Reported measurements

composition & method & value [GPa^-1] \\
\hline
Cr2O3 (R-3c, powder): Relative pressure coefficient (1/TN)(dTN/dP) of the antiferromagnetic Néel temperature of Cr2O3; positive means TN rises under compression & experiment & 0.0091 \\